Se0.5Te0.5 and CuInGeSe4 have band gaps of 0.75 and 1.26 eV, respectively.

LaFS0.51Se0.49's band gap is 2.35 eV.

LaSeF (P4/nmm) has a 2.2 eV band gap.

LaS0.254Se0.746F is known to have a band gap of 2.28 eV.

For Ba2YInSe5, E_g = 2.31 eV.

Cu2.09Zn1.06Ge0.95Se4 is characterized by a band gap of approximately 1.31 eV.

Li2MnSnSe4 exhibits a band gap of 2.03 eV.

RhSeCl is a semiconductor. Its band gap is approximately 1.4 eV.

The accepted value for the band gap of BaZn(SeO3)2 is approximately 3.8 eV.